compound	optical gap (experimental) [eV]
Ba2InSbSe5 (Cmc21, at an unstated temperature)	1.92
ScVO4 (I41/amd, lowest band of the luminescence excitation spectrum (vanadate charge transfer), 77 K)	3.49
Na2SrGeS4 (R3c, at an unstated temperature, from the absorption edge)	3.8
ZnO (P63mc, film, Tauc plot from transmittance and reflectance)	3.25
Cs3Bi2Br9 (P-3m1, spectroscopic ellipsometry)	2.84
Al0.28In0.04Ga0.68N (P63mc, spectroscopic ellipsometry, in the basal plane, 295 K)	3.74
ScCuO2 (R-3m, 3-layer polytype, powder, UV-vis absorption spectra)	3.88
WSe2 (P63/mmc, monolayer, photoluminescence, 100 K)	1.69
Cu2O (Pn-3m, film, cuprite, UV-Vis diffuse reflectance)	2.08
C40H42 (P-1, film, optical absorption onset)	2.47
C18H10Cl2O2S2 (P-1, optical spectroscopy, 295 K)	2.08
OsSb2 (Pnnm, at 298 K, by diffuse reflectance)	0.21
NaBiO3 (R-3, at an unstated temperature)	2.6
Gd3WO6Cl3 (P63/m, powder, diffuse reflectance)	3.65
Cs2TeI6 (Fm-3m, optical)	1.52
Cs2AgBiCl6 (Fm-3m, at an unstated temperature)	2.77
Cs3Sb2Cl9 (P-3m1, powder, absorption edge)	2.96
Cs2TeI6 (Fm-3m, UV-vis reflectance)	1.59
Bi2S2O (P4/nmm, from a Tauc plot that assumes a direct transition, at an unstated temperature, by diffuse reflectance, on a powder)	0.99
Ag2S (P21/c, assuming direct transitions, at an unstated temperature, from a Tauc plot of absorption, on a cold-rolled foil)	0.9
TiO2 (I41/amd, film, spectroscopic ellipsometry)	3.28
YbAlO3 (Pnma, optical absorption edge, 295 K)	5.0
Cu1.78Ni0.22O (Pn-3m, film)	2.5
Cs3Sb2Br9 (P-3m1, powder, absorption edge)	2.52
TlSbS2 (P-1, at an unstated temperature, by optical absorption, on a film)	1.85
In1.982Mo0.018O3 (Ia-3, film, optical absorption)	3.85
HoMnO3 (P63cm, powder, absorption edge)	1.35
Lu3Ga5O12 (Ia-3d, absorption onset, 295 K)	5.53
EuS (Fm-3m, at an unstated temperature, by optical absorption)	1.64
Sn0.95Co0.05O2 (P42/mnm, doped, rutile, UV-vis absorption, 300 K)	3.68
Hg3AsS4Cl (P63mc, taken as an indirect gap, at room temperature, from a Tauc plot of absorption, on a single crystal)	2.41
WS2 (P63/mmc, monolayer, photoluminescence, 295 K)	2.01